Some typical values of the band gap are 3.0 eV for Cu0.11Li0.89GaO2 and 5.1 eV for LiNiPO4.